How wide is the band gap in Ba₃In₂O₆? It's 2.8 eV.

What is the band gap of RbCdCO₃F? It is 5.35 eV.

SrCrO₄ has a band gap of approximately 2.44 eV.

V₆O₁₃ has a 0.12 eV band gap.

Ni₂Mo₃O₈'s band gap is approximately 1.7 eV.

Eg(Na₂Ca₂(CO₃)₃) = 6.05 eV.

The band gap in BiCuTeO amounts to 0.4 eV.

Pb₂V₃Se₅O₁₈ (Eg = 3.14 eV) is a wide-gap material.

SrGa₂O₄ has a wider band gap (4.7 eV) than Gd₂CuO₄ (1.41 eV).